| Crystal | $E_g$ (eV) |
|---|---|
| CePdAl₃ | 0 |
| CeCoGe₃ | 0 |